Table 5. Gap of some solids
Material	Eg (eV)
Ba₃Sc₂Cu₂S₂O₅	3.27
KSc(SeO₃)₂	5.4
CuSe₂Cl	1.45
tin diselenide (SnSe₂)	1.0